| Material | $E_g$ (eV) |
|---|---|
| SrB6 | 1.0 |
| Sr2InO3CuS | 2.29 |
| SrS | 4.1 |
| Sr2SnSe3F2 | 2.24 |
| Sr | 0 |
| Sr2GaO3CuSe | 1.86 |